Experimental results

Q: What unit cell has been measured for RbGa2Au3 (Pnma, 293 K)?
A: a = 13.384 Å, b = 5.577 Å, c = 7.017 Å, 21.82 Å³ per atom.

Q: What unit cell has been measured for LaGa6Pd (P4/mmm)?
A: a = 4.376 Å, c = 7.923 Å.

Q: What unit cell has been measured for C10H8MnN6Se2 (C2/m, 293 K)?
A: 13.11 Å³ per atom.

Q: What unit cell has been measured for BaPr2PdO5 (P4/mbm)?
A: a = 6.766 Å, c = 5.909 Å, 15.03 Å³ per atom.

Q: What unit cell has been measured for PbMnTeO6 (P312, powder)?
A: c = 5.395 Å.

Q: What unit cell has been measured for Li2GeTeO6 (R3)?
A: a = 5.008 Å, c = 14.342 Å.

Q: What unit cell has been measured for BaTiO3 (P4mm, tetragonal perovskite, 300 K)?
A: a = 3.99 Å.

Task: give the experimental result for Li5Ca9B7O21F2 (P1, 296 K).
Answer: unit cell 11.63 Å³ per atom